The band-gap energy is 1.6 eV for CdCr₂S₄, 0.23 eV for Cd3As1.32P0.68, 2.45 eV for Cs₂Cd₃Te₄, 2.51 eV for K₆CdTe₄, 2.21 eV for Cd₄P₂Cl₃ and 1.05 eV for CuCd₂InSe₄.